OsSiZr is a metal (E_g = 0 eV).

It takes approximately 0.79 eV to lift an electron across the bandgap of Mg2Ge0.2Si0.8.

SiB3's bandgap is 2.0 eV.

For CrSiTe3, the bandgap is approximately 0.4 eV.

Ca2Si5N8 (E_g = 4.96 eV) is a wide-gap material.

Take the bandgap of SiSbTe3 to be 0.6 eV.

Another example is Cu2CdSiS4, with a bandgap of about 2.45 eV.

Si4P4Ru and Ag2SrSiS4 have bandgaps of 1.9 and 2.08 eV, respectively.

For Fe5Si3, the bandgap is zero.